Experimental results

## C16H8BCoO4 (P-1, 93 K)
Measured results
unit cell: 11.81 Å³ per atom

## CdAu (P31m)
Measured results
unit cell: a = 8.105 Å, c = 5.797 Å, 18.32 Å³ per atom

## Na6W6Se2O25 (C2, 298 K)
Measured results
unit cell: 13.12 Å³ per atom

## HoMnGe (Pnma)
Measured results
unit cell: a = 7.006 Å, b = 4.091 Å, c = 8.104 Å, 19.36 Å³ per atom

## Co3Ir (P63/mmc)
Measured results
unit cell: c = 4.158 Å

## Ca3V2O8 (R3c, powder, trigonal whitlockite-related, hexagonal setting, 298 K)
Measured results
unit cell: a = 10.812 Å, c = 38.026 Å

## Sr2ScNbO6 (P21/c, powder, 295 K)
Measured results
unit cell: a = 5.705 Å, b = 5.697 Å

## MgB2 (P6/mmm, powder, hexagonal AlB2-type (C32))
Measured results
unit cell: a = 3.085 Å, c = 3.525 Å

## YBa2Cu3.95Li0.05O8 (Cmmm)
Measured results
unit cell: c = 3.848 Å

## BeTl2F4 (Pnma, 100 K)
Measured results
unit cell: a = 7.683 Å, b = 5.831 Å, c = 10.353 Å, 16.56 Å³ per atom

## Yb2CdS4 (Fd-3m)
Measured results
unit cell: a = 11.072 Å, 24.24 Å³ per atom

## TmAgSb2 (P4/nmm, polycrystal)
Measured results
unit cell: a = 4.253 Å, c = 10.39 Å